The band gap of LaInPt is 0 eV, as it is metallic. With a band gap of about 0.2 eV, lanthanum titanium trioxide (LaTiO3) is a narrow-gap material. How wide is the band gap in lanthanum orthovanadate (LaVO4)? It's 3.5 eV. Lanthanum antimonide (LaSb) is a metal, with no band gap. LaGa2 has no band gap: it is a metal. Sr0.93La0.07TiO3 has a 3.15 eV band gap.